With a gap of approximately 3.2 eV, PrCrO3 is a wide-gap material. Bi2Mo3O12 (Eg = 2.88 eV) is a semiconductor.